Cs2TiI2Br4 is a semiconductor whose bandgap is 1.38 eV. Ti0.997V0.003O2 has a wider bandgap (3.16 eV) than SrTiN2 (1.63 eV). Take the bandgap of LiCu3TiSe4 to be 1.86 eV.